Ni3Ga
Bandgap: 0 eV

Li3GaP2
Bandgap: 2.18 eV

LiGa2Ir
Bandgap: 0 eV

PbGa2S4
Bandgap: 2.38 eV

Fe1.4Ga0.6O3
Bandgap: 2.46 eV

manganese gallium selenide
Bandgap: 2.5 eV

CuAl0.5Ga0.5O2
Bandgap: 2.84 eV

Zn3GaInS6
Bandgap: 3.26 eV

Dy4GaSbS9
Bandgap: 2.58 eV

Ga4B2O9
Bandgap: 4.46 eV